Table 8. Band gap of some solids
Material	$E_g$ (eV)
Ga0.999Eu0.001N	3.39
CaNbO2N	2.0
LiSi2N3	6.4
Al23O27N5	6.2
Ba2N	0
NaNO2	3.14